The conduction band of CH6BF4N3 lies 6.42 eV above its valence band. For Nb3O7F, $E_g$ = 3.39 eV. For rubidium calcium trifluoride (RbCaF3), the energy gap is around 10.9 eV. $E_g$(yttrium oxide fluoride (YOF)) = 7.2 eV. The conduction band of NdSF lies around 2.6 eV above its valence band. Sr2SnSe3F2's energy gap is about 2.24 eV. The accepted value for the energy gap of LaFS0.51Se0.49 is 2.35 eV. The conduction band of Cs2AgF4 lies approximately 2.2 eV above its valence band. LaS0.108Se0.892F is a semiconductor with an energy gap of approximately 2.23 eV. Sodium fluoride is characterized by an energy gap of 11.5 eV.